For GePtYb, the band gap is zero.

The band gap of PrMnO3 is 1.0 eV.

PrFe4As12 is metallic, so its band gap is 0 eV.

What is the band gap of PrOs4Sb12? It has none, as it is a metal.

The band gap of PrSi is 0 eV, as it is metallic.

Eg(Pr2O3) = 3.8 eV.